Values from experiment

| compound | electrode voltage [V], lab-measured |
|---|---|
| FFeLiO4S (P-1, for Li) | 3.6 |